When GaV4S8 (R3m, powder, rhombohedral distorted lacunar spinel, 1.5 K) is measured, the saturation moment per atom is 0.06462 μB.
When Fe0.75Pt0.25 (Fm-3m) is measured, the saturation moment per atom is 2.2 μB.
When FeNi2 (Fm-3m, 2 K) is measured, the saturation moment per atom is 1.444 μB.
Researchers measured TiCo2Sn (Fm-3m) and found that its saturation moment per atom is 0.48 μB.
Researchers measured Mn0.8Co0.2NiSi (Pnma, 5 K) and found that its saturation moment per atom is 0.7589 μB.
Researchers measured Fe0.4Ni0.6 (Fm-3m) and found that its saturation moment per atom is 1.5 μB.
When HoCoGe (Pnma, polycrystal, 5 K) is measured, the saturation moment per atom is 2.833 μB.
Researchers measured CrI3 (R-3) and found that its saturation moment per atom is 0.75 μB.
When SmFe10Mo2 (I4/mmm, 4.2 K) is measured, the saturation moment per atom is 1.045 μB.
Researchers measured YMn6Sn4Ge2 (P6/mmm, hexagonal, Ge on 2c, 1.8 K) and found that its saturation moment per atom is 0.9846 μB.
When CeGaGe (I41md, LaPtSi-type tetragonal, 1.7 K) is measured, the saturation moment per atom is 0.5167 μB.
When Co1.25Cr0.75FeGe (Fm-3m, 1.8 K) is measured, the saturation moment per atom is 0.945 μB.
Researchers measured FeCr2S3.96Cl0.04 (Fd-3m) and found that its saturation moment per atom is 0.2686 μB.
Researchers measured Tm2Mn2O7 (Fd-3m, powder, 5 K) and found that its saturation moment per atom is 0.8636 μB.
Researchers measured Mn2Co0.9V0.1Al (F-43m, 2 K) and found that its saturation moment per atom is 0.395 μB.
When Co3Sn2S2 (R-3m, shandite) is measured, the saturation moment per atom is 0.1329 μB.
Researchers measured Mn2PtIn (I-4m2, inverse tetragonal Heusler, 1.8 K) and found that its saturation moment per atom is 0.4 μB.
When GdNi2 (Fd-3m, polycrystal, 5 K) is measured, the saturation moment per atom is 2.206 μB.
When FeNi (Fm-3m) is measured, the saturation moment per atom is 1.64 μB.
When CeCo4Ga (P6/mmm, 4 K) is measured, the saturation moment per atom is 0.3667 μB.
Researchers measured YNi0.25Co3.75Si (P6/mmm, 5 K) and found that its saturation moment per atom is 0.3867 μB.
When Mn2PdIn (F-43m, polycrystal, 2 K) is measured, the saturation moment per atom is 0.115 μB.
Researchers measured CsCr(SO4)2 (P-3, powder, 1.8 K) and found that its saturation moment per atom is 0.25 μB.
Researchers measured MnGePd (P-62m, powder, 6 K) and found that its saturation moment per atom is 1.167 μB.